Gap
- TeO3: 3.25 eV
- FeNbO4: 2.05 eV
- CsLiMoO4: 4.2 eV
- Bi12GeO20: 3.25 eV
- MoO3: 3.0 eV
- GdFe2BiO6: 1.8 eV